Table 3. Band gap of some solids
Material	Eg (eV)
MgNb2O6	4.2
Nb4N3	0
Nb2Be17	0
Nb	0
SbNbO4	3.1
Nb3Br8	0.37
NbReSi	0
Lu3NbO7	3.8
Nb2P5	0
Tl3NbS4	2.58